By experiment, one obtains for GaAs0.65P0.35 (F-43m, 300 K) a highest zone-centre phonon of 345 cm⁻¹.